Table 4. Bandgap of some solids
Material	Eg (eV)
MgCu₂	0
YCu₂	0